$E_g$(Sr2CeIrO6) = 0.3 eV.

Sr2Si5N8 has a bandgap of around 4.68 eV.

The conduction band of Sr3Fe2Cl2O5 lies 2.2 eV above its valence band.

SrCdGeS4 exhibits a bandgap of 2.6 eV.

Sr2MnGe2OS6 has a bandgap of 3.2 eV.

The accepted value for the bandgap of Sr3Ti2O7 is around 3.2 eV.